Reported measurements

As measured, Lu2Ru2O7 (Fd-3m) is found to have a unit cell of a = 10.07 Å.
In4Sn3O12 (R-3) was studied experimentally, and its unit cell equals a = 9.48 Å, c = 8.85 Å.
As measured, Cu0.7Zn0.3Cr2S4 (Fd-3m) is found to have a unit cell of a = 9.88 Å.
As measured, Sc0.96V0.04N0.85O0.12 (Fm-3m, in the basal plane) is found to have a unit cell of a = 4.48 Å.
As measured, Bi2SO2 (Pnnm) is found to have a unit cell of b = 11.92 Å.
As measured, H6C6S4O (Cc, 293 K) is found to have a unit cell of 13.4 Å³ per atom.
As measured, GaS (R3m, 3-layer polytype, powder) is found to have a unit cell of a = 3.6 Å, c = 23.38 Å.
Lu2Ge2O7 (P41212) was studied experimentally, and its unit cell equals a = 6.73 Å, c = 12.22 Å.
Ba2ZnN2 (I4/mmm) was studied experimentally, and its unit cell equals a = 4.15 Å, c = 13.05 Å, 22.5 Å³ per atom.
CrCl3 (C2/m, monoclinic layered, 298 K) was studied experimentally, and its unit cell equals a = 5.96 Å, b = 10.32 Å, c = 6.11 Å.
Si5H8Cl4 (I-4, 150 K) was studied experimentally, and its unit cell equals a = 9.18 Å, c = 7.04 Å, 17.4 Å³ per atom.
As measured, Mn0.8Fe0.2NiGe (P63/mmc) is found to have a unit cell of a = 4.07 Å, c = 5.3 Å.
As measured, EuPtIn2 (Cmcm) is found to have a unit cell of a = 4.48 Å, b = 10.69 Å, c = 7.84 Å.
As measured, Er2PdGe6 (Cmce) is found to have a unit cell of a = 8.11 Å, b = 8.01 Å, c = 21.4 Å.
La2CuSbS5 (Ima2) was studied experimentally, and its unit cell equals a = 13.4 Å, b = 7.59 Å, c = 7.6 Å.
As measured, Fe3H28S4O30 (P-1) is found to have a unit cell of 9.4 Å³ per atom.
As measured, RuIn2.95Zn0.05 (P42/mnm, doped) is found to have a unit cell of a = 7 Å, c = 7.24 Å.
BiH13C4SI5N (P212121, 293 K) was studied experimentally, and its unit cell equals a = 8.53 Å, b = 12.73 Å, c = 16.2 Å, 17.6 Å³ per atom.
CsAg5Te3 (P42/mnm) was studied experimentally, and its unit cell equals a = 14.67 Å, c = 4.6 Å, 27.5 Å³ per atom.
As measured, CeAl4Ni (Cmcm) is found to have a unit cell of a = 4.14 Å, b = 15.86 Å, c = 6.64 Å, 18.2 Å³ per atom.
CoFe2O4 (Fd-3m, nanostructure) was studied experimentally, and its unit cell equals a = 8.38 Å.
As measured, Ti4Fe (Im-3m) is found to have a unit cell of a = 3.16 Å.
As measured, BaSbTe3 (P212121) is found to have a unit cell of a = 4.63 Å, b = 16.94 Å, c = 18.09 Å, 35.5 Å³ per atom.
Bi2Se3 (R-3m, film, 300 K) was studied experimentally, and its unit cell equals c = 28.75 Å.